Reported measurements

Experiment gives C6H14N4O6 (P21/c, 295 K) a unit cell of a = 5.14 Å, b = 10.55 Å, c = 10.31 Å. Experiment gives C10H8BiCl3N2 (P-1, 100 K) a unit cell of 13.2 Å³ per atom. Experiments find that Y2Rh3Ge (R-3m) has a unit cell of a = 5.55 Å, c = 11.82 Å. Experiment gives KLaS2 (R-3m, 300 K) a unit cell of a = 4.27 Å, c = 21.93 Å, 28.8 Å³ per atom. Experiment gives TlBiSeS (R-3m) a unit cell of a = 4.17 Å, c = 22.21 Å. Experiment gives C15H18BrNO2 (P-1, 153 K) a unit cell of 9.5 Å³ per atom. Experiment gives Na3AlP2 (Ibam) a unit cell of a = 6.77 Å, b = 13.19 Å, c = 6.08 Å, 22.6 Å³ per atom. Experiment gives BaH2 (Pnma) a unit cell of a = 6.79 Å, b = 4.17 Å, c = 7.86 Å, 18.5 Å³ per atom. Experiments find that NdAgAs2 (Pmmn) has a unit cell of a = 4.01 Å, b = 4.05 Å, c = 10.5 Å, 21.3 Å³ per atom. Experiment gives ZrTl2PbS4 (C2/c, 296 K) a unit cell of 25.3 Å³ per atom. Experiment gives Ba3Cu3Sc4O12 (I4/mcm, powder, tetragonal, 300 K) a unit cell of a = 11.92 Å, c = 8.41 Å. Experiment gives KRb2ScF6 (Fm-3m, 300 K) a unit cell of a = 9.02 Å, 18.3 Å³ per atom. Experiments find that Ca2MgSi2O7 (P-421m, 297 K) has a unit cell of a = 7.83 Å, c = 5.01 Å, 12.8 Å³ per atom. Experiment gives Sc3SnB (Pm-3m) a unit cell of a = 4.57 Å, 19.1 Å³ per atom. Experiment gives CaCO3 (R-3c) a unit cell of a = 4.99 Å, c = 17.07 Å, 12.3 Å³ per atom. Experiment gives PrOs4As12 (Im-3) a unit cell of a = 8.53 Å. Experiment gives NiS (P63/mmc, hexagonal NiAs type (alpha), 293 K) a unit cell of a = 3.44 Å, c = 5.35 Å. Experiments find that Ni2.1Mn0.9(PO4)2 (P21/c, 295 K) has a unit cell of a = 5.96 Å, b = 4.73 Å, c = 10.27 Å. Experiment gives NaV2O5 (Fmm2) a unit cell of a = 7.22 Å, b = 22.61 Å, c = 19.01 Å, 12.1 Å³ per atom. Experiments find that VPb2OF6 (C2/c, 100 K) has a unit cell of 14.5 Å³ per atom. Experiments find that FeH8Cl2O4 (P21/c, 120 K) has a unit cell of 11.0 Å³ per atom. Experiment gives FeCr2O4 (Fd-3m, powder) a unit cell of a = 8.38 Å. Experiments find that TiNiGe (Pnma, powder) has a unit cell of a = 6.24 Å, b = 3.75 Å, c = 7.15 Å. Experiment gives Ta3AlC2 (P63/mmc, 293 K) a unit cell of a = 3.09 Å, c = 19.14 Å, 13.2 Å³ per atom.